Values from experiment

composition, source, effective paramagnetic moment [μB]
"EuPtAs (I41md, along c, at high temperatures, from a Curie–Weiss fit of susceptibility, on a single crystal)", measured, 7.95